For tristrontium aluminate (Sr3Al2O6), the forbidden gap is 6.3 eV. The forbidden gap of lead(II) chromate (PbCrO4) is about 2.3 eV. The conduction band of trivanadium pentoxide (V3O5) lies 0.62 eV above its valence band. It takes around 3.1 eV to lift an electron across the forbidden gap of bismuth titanate niobate (Bi3TiNbO9). How wide is the forbidden gap in BaZr0.5Sn0.5O3? It's about 4.2 eV. PbBi2O6 is known to have a forbidden gap of 1.92 eV.